formula	linear thermal expansion coefficient (measured) [10⁻⁶/K]
USiO4 (I41/amd, powder, in the basal plane, 304 to 1088 K)	4.96
V2AlC (P63/mmc, polycrystal, 298 to 1473 K)	9.4
InP (F-43m, 288 to 923 K)	4.75
ZrB2 (P6/mmm, powder, in the basal plane, 300 K)	5.7